BiZn2VO6 is characterized by a band gap of 2.4 eV. The band gap of NdZnAsO (1.9 eV) is narrower than that of Zn4B6O13 (5.8 eV). ZnYb2S4 is a semiconductor. Its band gap is around 2.5 eV. Ag2ZnSiS4's band gap is 3.28 eV. The conduction band of zinc monoarsenide lies about 0.9 eV above its valence band. Zinc monoantimonide is known to have a band gap of around 0.56 eV. Cd0.9766Zn0.0234Te's band gap is 1.51 eV. What is the band gap of Zn2Te3O8? It is 3.75 eV. ZnP2 (P41212) possesses a band gap of 2.21 eV.